Ca₃Rh₄Sn₁₃ has no band gap: it is a metal.

The accepted value for the band gap of Ca₂CdTeO₆ is 3.9 eV.

It takes approximately 10.5 eV to lift an electron across the band gap of calcium dichloride (CaCl₂).

Take the band gap of CsCa₂Nb₃O₁₀ to be approximately 3.65 eV.

Ca₃AlSb₃ exhibits a band gap of 0.65 eV.

The band gap in Ca₅Al₂Sb₆ amounts to 0.5 eV.